Another example is ZnCd3O4, with a bandgap of 2.8 eV. With a bandgap of 3.66 eV, Nd3WO6Cl3 is a wide-gap material.